Measurements on Pd0.90Rh0.10 (Fm-3m) yield a unit cell of a = 3.88 Å.
By experiment, one obtains for ReH5C5BrNO4 (P-1, 293 K) a unit cell of 12.6 Å³ per atom.